Gap
- Cs2Ga2S5: 2.91 eV
- SnSe0.87S0.1I0.03: 0.93 eV
- NiNb3S6: 0 eV
- ZnSc2S4: 2.1 eV
- TlGaS2: 2.45 eV
- GeS0.79Se0.21: 1.49 eV